Reported measurements

- ZrN (Fm-3m, film): Barrier height for cross-plane electrical conduction in an epitaxial superlattice of 4 nm ZrN and 6 nm ScN on MgO (interfaces not stated to be (110)), from a thermionic transport fit to the conductivity measured at 300-475 K; the cross-plane resistivity falls exponentially as temperature rises: value (experimental) 280 meV
- ZnSe (F-43m, film): Thermal activation energy for freeing excitons trapped at Te centres (mainly pairs) in ZnSe with 0.5% of the Se replaced by Te, from the quenching of their luminescence on warming; an electronic trapping energy, positive for bound: value (experimental) 88 meV
- ZnTe (P63mc, nanostructure, 295 K): Band gap of wurtzite ZnTe (2.297 eV) minus that of zinc blende ZnTe, at room temperature; positive means wurtzite has the wider gap, so changing wurtzite to zinc blende narrows the gap by this amount: value (experimental) 37 meV
- BaSi2 (Pnma, film): Acceptor level of Al in Al-doped p-type BaSi2, as a depth above the valence band maximum (positive = inside the gap); the shallower of two values reported for Al-doped films (the other is 140 meV); Al content not stated: value (experimental) 50 meV
- CdTe (F-43m, film, 5 K): Band gap (first heavy-hole to first conduction subband) at 5 K of a (001) superlattice of 38.7 A HgTe wells (about 12 cation planes) and 43.3 A Cd-rich barriers (about 13 planes). The barriers are not pure CdTe but Hg(1-x)Cd(x)Te with mean x about 0.58: value (experimental) 160 meV
- Al2GaN3 (P63mc, film): Effective activation energy of the Si donor (depth below the conduction band, positive) in wurtzite Al0.7Ga0.3N with 6.0e19 cm-3 Si: value (experimental) 10 meV
- ZnS (F-43m): Hole binding energy of the transient shallow acceptor state (Cu+ plus a bound hole) of the Cu centre in ZnS, positive above the valence-band maximum; an excited state, not the deep Cu acceptor level: value (experimental) 119 meV
- Ge(BiTe2)2 (R-3m, 10 K): Indirect bulk band gap of GeBi2Te4 with Ge and Bi intermixed on the cation layers (central layer about half Ge and half Bi, according to earlier X-ray work); the gap itself, not a shift, as no fully ordered crystal was measured: value (experimental) 180 meV